Table 2. Energy gap of some solids
Material	E_g (eV)
Cs2CdGe3Se8	2.49
In2Se3 (R3m)	1.35
TaSe3	0
Li2ZnGeSe4	2.5
Eu3Ag2Ge2Se8	2.0
Cu1.1Al0.9Se1.9	2.61